Some typical values of the gap are 2.3 eV for CuWO4, 4.1 eV for Li2WO4, 0 eV for W3Re, 2.46 eV for Ba2CoWO6, 0 eV for W3Os, 2.1 eV for Cu2WS4, 0 eV for W2B, 0 eV for OsW2, 1.35 eV for WS2 and 3.9 eV for Pb2WO5 (C2/m).